Band gap
- Mo2Re: 0 eV
- Li3AlN2: 4.4 eV
- Mn0.55Zn0.45GeN2: 2.6 eV
- Zn2PN3: 3.7 eV
- Ba2N: 0 eV
- GaN: 3.4 eV